By experiment, one obtains for CrSb (P63/mmc, powder, for Cr, 5 K) an ordered moment of 2.5 μB.
By experiment, one obtains for Tm0.96Te (Fm-3m, for Tm) an ordered moment of 2.3 μB.
Measurements on UCu4.25Al7.75 (I4/mmm, for U, 1.6 K) yield an ordered moment of 1.6 μB.
Measurements on NdCrO4 (I41/amd, powder, for Cr, 2 K) yield an ordered moment of 0.66 μB.
By experiment, one obtains for Mn(CrS2)2 (Fd-3m, powder, for Cr, 4.2 K) an ordered moment of 3 μB.
By experiment, one obtains for CeScGe (P-1, powder, for Ce, 1.5 K) an ordered moment of 1.42 μB.
Measurements on LaSrCrO4 (I4/mmm, tetragonal K2NiF4-type layered perovskite, for Cr, 4 K) yield an ordered moment of 2.25 μB.
Measurements on BaFe2Se4 (I4/m, at 2 K, by neutron diffraction, on a powder, for Fe) yield an ordered moment of 2.09 μB.
By experiment, one obtains for FeSnRu2 (Fm-3m, at 15 K, by neutron diffraction, on a powder, for Fe) an ordered moment of 3.16 μB.
Measurements on SmFeAsO (P4/nmm, roughly, at a low temperature, by neutron diffraction, for Sm) yield an ordered moment of 0.6 μB.
By experiment, one obtains for Gd3CoNi (C2/m, polycrystal, for Gd, 5 K) an ordered moment of 7.37 μB.
Measurements on CeMnSi (P4/nmm, powder, for Mn, 1.5 K) yield an ordered moment of 2.76 μB.
By experiment, one obtains for Nd2CuO4 (I4/mmm, roughly, at 0.4 K, by neutron scattering, on a single crystal, for Nd) an ordered moment of 1.3 μB.
Measurements on CeAgAs2 (Pbcm, powder, orthorhombic HfCuSi2 derivative, for Ce) yield an ordered moment of 1 μB.
By experiment, one obtains for Ba2LaRuO6 (C2/m, give or take 0.1, by neutron diffraction, for Ru) an ordered moment of 1.96 μB.
By experiment, one obtains for Tb2SO2 (P-3m1, for Tb, 4.2 K) an ordered moment of 7.2 μB.